Gadolinium manganite is characterized by a band gap of around 1.2 eV. Another example is gadolinium aluminum borate, with a band gap of 7.08 eV. The conduction band of gadolinium sesquisulfide lies 2.55 eV above its valence band. Gadolinium sesquichloride (Gd2Cl3) exhibits a band gap of 0.85 eV.